formula, source, band gap [eV]
"Cu2AgBiI6 (R-3m, film, rhombohedral, absorption spectrum)", lab-measured, 2.2
"Nd2O3 (P-3m1, optical absorption edge (Prokofiev 1996))", lab-measured, 4.7
LiCl (Fm-3m), lab-measured, 9.4
"Al0.74Ga1.26O3 (C2/m, beta-gallia, monoclinic, REELS, 300 K)", lab-measured, 5.2
"ZnFe2O4 (Fd-3m, nanostructure, cubic spinel, UV-Vis diffuse reflectance)", lab-measured, 1.79
"La3AsS5Br2 (Cc, powder, monoclinic, Pr3AsS5Cl2 type, UV-Vis diffuse reflectance, 300 K)", lab-measured, 2.83
NaI (Fm-3m), lab-measured, 6.0
"LiNb0.55Ta0.45O3 (R3c, UV absorption edge)", lab-measured, 4.13
"Si0.096Ge0.882Sn0.022 (Fd-3m, diamond-type random alloy, photoluminescence, 293 K)", lab-measured, 0.74
"Dy3GaS6 (Cmc21, powder, optical absorption edge)", lab-measured, 2.8
"Sr2GaO3CuS (P4/nmm, powder, diffuse reflectance)", lab-measured, 2.43
"Al2CdSe4 (I-4, transmittance and reflectance, 295 K)", lab-measured, 2.95
"BeTe (F-43m, film, zincblende)", lab-measured, 2.8
"Zr3N4 (Pnma, optical absorption)", lab-measured, 1.8
"RuS1.96 (Pa-3, optical absorption)", lab-measured, 1.38
"Fe(IO3)3 (P63, powder, optical absorption)", lab-measured, 2.1
"FeSi (P213, B20 cubic chiral, electrical resistivity)", lab-measured, 0.06
"Cu2ZnSnSe4 (I-4, tetragonal (kesterite or stannite), spectroscopic ellipsometry, 300 K)", lab-measured, 0.93
"Zn0.40Cd0.60Te (F-43m, film, exciton photoluminescence plus binding energy, 4.5 K)", lab-measured, 1.84
"WS2 (P63/mmc, film, 2 layers, electron and hole threshold voltages of an ionic-liquid-gated transistor)", lab-measured, 1.82
"BiCuSeO (P4/nmm, powder, tetragonal ZrSiCuAs-type, UV-Vis-NIR diffuse reflectance)", lab-measured, 0.84
AgGaS2 (I-42d), lab-measured, 2.65
"Lu0.995Ce0.005PO4 (I41/amd, onset of the slow component in time-resolved VUV luminescence excitation, 7 K)", lab-measured, 8.8
ZnGa2GeN4 (P63mc), lab-measured, 3.02
"YbB6 (Pm-3m, cubic hexaboride (CsCl-type arrangement), ARPES with K-dosing and non-parabolic dispersion fits, 30 K)", lab-measured, 0.32
Li2GeEuS4 (I-42m), lab-measured, 2.54
"KH2PO4 (I-42d, tetragonal paraelectric)", lab-measured, 7.6
"InP (F-43m, nanostructure, zincblende, transient Rayleigh scattering, 10 K)", lab-measured, 1.42
"Bi2Te3 (R-3m, rhombohedral tetradymite)", lab-measured, 0.17
"Mn(BiTe2)2 (R-3m, film, 2 layers, 7 eV laser ARPES)", lab-measured, 0.06
"GaAs0.992Bi0.008 (F-43m, contactless electroreflectance, 300 K)", lab-measured, 1.36
"NiGa2O4 (Fd-3m, spectroscopic ellipsometry)", lab-measured, 3.8